How wide is the bandgap in KSbP2S6? It's around 2.9 eV. CuGe2P3 has a bandgap of around 0.9 eV. AgBi(PSe3)2 has a 1.4 eV bandgap. The conduction band of CeRu4P12 lies about 0.08 eV above its valence band. V3PN is a metal, with no bandgap. LuPO4 exhibits a bandgap of 8.27 eV.